Li0.031Ni0.969O has a 3.84 eV band gap. LiBr exhibits a band gap of about 7.6 eV.